Iron ditelluride is a semiconductor whose energy gap is 0.92 eV. Take the energy gap of Bi2Te1.6S1.4 to be approximately 0.2 eV. Lithium gallium ditelluride is a semiconductor whose energy gap is 2.31 eV. The energy gap of dithallium tritelluride is 0.7 eV.